Barium magnesium tetrafluoride (BaMgF4) possesses a band gap of around 9.5 eV.

For magnesium selenide (MgSe), Eg = 4.05 eV.